Some typical values of the band gap are 3.9 eV for Ca2CdTeO6 and 4.16 eV for CaSiN2 (orthorhombic).